Bandgap
- CeNiSi2: 0 eV
- CeRh3: 0 eV
- cerium(III) oxide: 2.4 eV
- CeMg3: 0 eV
- CeFe2Al10: 0.06 eV
- CeTmS3: 1.3 eV